For U3F12(H2O), $E_g$ = 3.8 eV.

It takes about 2.36 eV to lift an electron across the forbidden gap of Na2ZnGe2Se6.

The forbidden gap is 2.3 eV in Cu0.68Ga0.64Ge0.35S2, against 2.1 eV in Tl4GeS4.

What is the forbidden gap of Pb2GeS4? It is 2.29 eV.

For Ge0.946Sn0.054, $E_g$ = 0.61 eV.

The valence and conduction bands of Cu1.92Zn0.98Ge0.18Si0.85Se4 are separated by 1.95 eV.

The forbidden gap of GeFe2O4 is 2.3 eV.

The forbidden gap in Sr2GeSe4 amounts to 2.0 eV.

Ge12Pt4Th is metallic, so its forbidden gap is 0 eV.